Laboratory data

Experiment gives FeSb2S4 (Pnma, powder, orthorhombic berthierite, Pnma setting) a unit cell of a = 11.385 Å, b = 3.765 Å, c = 14.147 Å.
Experiment gives C18H18N8NiO2 (P-1, 298 K) a unit cell of 10.50 Å³ per atom.
Experiments find that NaPr2IrO6 (P21/c) has a unit cell of 13.03 Å³ per atom.
Experiments find that Rh8Pd9Pt3 (Fm-3m) has a unit cell of a = 3.861 Å.